For Bi2O2(OH)(NO3), E_g = 3.24 eV. C4H10N2O4 (E_g = 5.1 eV) is an insulator. Aluminum hydride is a wide-gap material. Its energy gap is around 3.72 eV. C4H19Cs19Hg7N4Se19 (E_g = 2.1 eV) is a semiconductor.